Band-gap energy
- Lu0.5Sc0.5FeO3: 1.75 eV
- SrSn0.8Al0.2O3: 4.0 eV
- Fe2TiO5: 2.2 eV
- BaTiO3: 3.22 eV
- Ga2O3 (β): 4.85 eV
- Ba3(VO4)2: 3.8 eV